Bi2Pd(SeO3)4 is a semiconductor whose bandgap is approximately 2.06 eV.

Bi1.5Sb0.5YO4Cl has a bandgap of around 2.1 eV.

Bi2Rb has no bandgap: it is a metal.

For Na3BiO4, E_g = 2.61 eV.

The valence and conduction bands of Pb7Bi4Se13 are separated by approximately 0.29 eV.

How wide is the bandgap in Bi12SnO20? It's about 2.86 eV.